Going from RuS1.92 to SiSn2S4, the energy gap rises from 1.29 eV to 2.0 eV. With an energy gap of about 3.54 eV, LiBa2GaS4 is a wide-gap material. Li2EuGeS4 has a 2.54 eV energy gap.